Measured properties

- SiO2 (P3221, 20 K): Spin of Fe3+ (3d5, high spin) on a Si site of alpha-quartz, charge-compensated by a nearby interstitial Na+ ([FeO4/Na]0 centre), from EPR of dilute iron, counted in halves of hbar: S = 5/2, which means five unpaired electrons, a spin moment of about 5 muB per Fe: value (experimental) 5 hbar/2